| Material | Bandgap (eV) |
|---|---|
| copper(II) orthovanadate | 2.0 |
| Sr3Sc2Ag2Se2O5 | 2.4 |
| CuAl0.5Ga0.5O2 | 2.84 |
| Bi3SbO7 | 2.71 |
| Nb2Sn2O7 | 2.3 |
| hexavanadium tridecaoxide | 0.12 |
| LuGG (Lu3Ga5O12) | 5.53 |
| TbMn2O5 | 1.4 |
| Sb2PbO6 | 3.54 |
| ZnBaOS | 3.9 |